Some typical values of the band gap are 0 eV for molybdenum mononitride, 1.4 eV for MoWS4, 0 eV for Mo6S8, 1.0 eV for molybdenum(IV) telluride (MoTe2), 0 eV for Mo0.5Tc0.5 and 3.1 eV for Bi2Mo2O9.